When MnCuAs (Pnma, give or take 0.2, at 6 K, by neutron diffraction, on a single crystal of Cu₀.₉₈Mn₀.₉₆As, for Mn) is measured, the ordered moment is 4.3 μB. When CrSBr (Pmmn, powder, orthorhombic FeOCl-type, for Cr, 1.8 K) is measured, the ordered moment is 3.09 μB. When Ce(CuGe)2 (I4/mmm, powder, for Ce, 1.6 K) is measured, the ordered moment is 1.05 μB. Researchers measured ErFe6Ga6 (I4/mmm, for Er, 2 K) and found that its ordered moment is 8.5 μB. Researchers measured Sr(RuO3)2 (P-31m, powder, for Ru, 7.5 K) and found that its ordered moment is 1.425 μB. When Co2.4Ni0.6Sn2S2 (R-3m, for Co, 10 K) is measured, the ordered moment is 0.04 μB. Researchers measured Tb2(Ga3Ir)3 (Cmcm, powder, for Tb, 10 K) and found that its ordered moment is 7.5 μB. When VPO4 (Cmcm, powder, for V, 2 K) is measured, the ordered moment is 0.8 μB. Researchers measured Ba2Y(CuO2)3 (P4/mmm, powder, for Cu) and found that its ordered moment is 0.66 μB. Researchers measured FePSe3 (R-3, at 15 K, by neutron diffraction, on a powder, for Fe) and found that its ordered moment is 4.9 μB. Researchers measured PrFeSi2 (Cmcm, for Pr, 1.5 K) and found that its ordered moment is 2.58 μB. Researchers measured YCo4B (P6/mmm, powder, for Co) and found that its ordered moment is 1.6 μB. Researchers measured MnPt (P4/mmm, powder, for Mn, 295 K) and found that its ordered moment is 4.3 μB. When CrPS4 (C2/m, powder, for Cr, 3 K) is measured, the ordered moment is 2.8 μB. When LaMn7O12 (C2/m, powder, monoclinic quadruple perovskite I2/m, for Mn, 1.5 K) is measured, the ordered moment is 3.86 μB. When ErMn2Ge2 (I4/mmm, polycrystal, for Mn, 1.8 K) is measured, the ordered moment is 2.34 μB. When Nd2Fe2O3Se2 (I4/mmm, at 1.5 K, by neutron diffraction, on a powder, for Fe) is measured, the ordered moment is 3.18 μB. When LaMnSbO (P4/nmm, powder, for Mn, 1.5 K) is measured, the ordered moment is 3.45 μB. Researchers measured Pr(SiRh)2 (I4/mmm, polycrystal, for Pr) and found that its ordered moment is 2.99 μB. Researchers measured Mn5Ge3 (P63/mcm, powder, hexagonal Mn5Si3-type (D8_8), for Mn, 50 K) and found that its ordered moment is 2.35 μB. When BaCo2(AsO4)2 (R-3, for Co, 1.8 K) is measured, the ordered moment is 2.5 μB. Researchers measured UPd2Si2 (I4/mmm, for U) and found that its ordered moment is 2.3 μB. Researchers measured Bi2CoO2F4 (Pca21, powder, n = 1 Aurivillius, orthorhombic P21ab, for Co, 5 K) and found that its ordered moment is 2.5 μB. Researchers measured Co2Mn0.2Ti0.8Ge (Fm-3m, for Mn, 110 K) and found that its ordered moment is 3.18 μB. When MnTe2 (Pa-3, for Mn, 4 K) is measured, the ordered moment is 4.28 μB. Researchers measured PrCo2P2 (I4/mmm, at 1.5 K, by neutron diffraction, on a polycrystal, for Pr) and found that its ordered moment is 2.75 μB. When NdNi2B2C (I4/mmm, at 1.5 K, by neutron diffraction, on a polycrystal, for Nd) is measured, the ordered moment is 2.1 μB. When Sr3CoIrO6 (R-3c, powder, for Co, 4 K) is measured, the ordered moment is 3.6 μB. Researchers measured UPdAs2 (P4/nmm, for U, 8.7 K) and found that its ordered moment is 1.69 μB. When Si(NiO2)2 (Pnma, powder, for Ni, 2 K) is measured, the ordered moment is 2.03 μB. Researchers measured CeC2 (I4/mmm, at 5 K, by neutron diffraction, on a powder, for Ce) and found that its ordered moment is 1.74 μB. Researchers measured LuFe4Al8 (I4/mmm, for Fe) and found that its ordered moment is 1.3 μB.